Band gap
- ScCuS₂: 2.05 eV
- ScV0.2P0.8O4: 4.18 eV